Table 7. Band gap of some solids
Material	Eg (eV)
Cd0.9Be0.1Te	1.72
CsInTe2	2.16
Sn1.03Te	0.21
GaTe0.65Se0.35	1.8
PbTe0.5Se0.35S0.15	0.33
AgInTe2	0.96
AgIn5Te8 (alloy)	0.99
NdTe2	0.48
NdCuTeO	2.26
AgAlTe2	2.27